Measured properties

[measured] NbAs (I41md): Cyclotron mass of the electron-like alpha Fermi pocket of semimetallic NbAs under 2.31 GPa of hydrostatic pressure, down from 0.046(3) free-electron masses at ambient pressure: value = 0.041 m_e